Reported measurements

| composition | unit cell, measured |
|---|---|
| C3H3O2N2 (P-1, 295 K) | 9.46 Å³ per atom |
| Zr0.8182Sc0.1818O1.9091 (P42/nmc, nanostructure) | c = 5.09 Å |